The valence and conduction bands of CoSb2 are separated by 0.17 eV. Cs3Sb0.48Bi1.52Cl9 is a semiconductor whose band gap is 2.88 eV. SbTeI is a semiconductor with a band gap of 1.28 eV. Consider Mg3Sb1.4Bi0.6, which has a band gap of about 0.27 eV.